V2PO5 possesses a band gap of 0.48 eV. Consider Li2IrO3, which has a band gap of around 0.34 eV. Bi2Mo2O9 has a band gap of 3.1 eV. Ba2ScTaO6 possesses a band gap of 4.66 eV. Zr2.86N3.52O0.48 is a semiconductor with a band gap of 1.75 eV. The conduction band of Li2B4O7 lies 10.1 eV above its valence band.